Forbidden gap
- HoNi0.92Sb: 0.15 eV
- NbNi2Sn: 0 eV
- Sr2Ni0.4Zn0.6TeO6: 3.86 eV
- HfNi2Sn: 0 eV
- ScNiSb: 0.38 eV
- nickel dichloride: 4.7 eV